Band-gap energy
- BaCu₂S₂: 2.3 eV
- Ag₂SO₃: 3.31 eV
- Zr0.8Ti0.2S3: 1.65 eV
- Tl₃TaS₄: 2.6 eV
- MnAs₃H₄S₆N: 2.08 eV
- Na0.3K0.7Ag2PS4: 2.89 eV
- CsZnAgS₂: 2.12 eV
- Pb₁₀Ag₃Sb₁₁S₂₈: 1.39 eV
- NaCu₅S₃: 0.49 eV
- K₃Cu₃Th₂S₇: 2.49 eV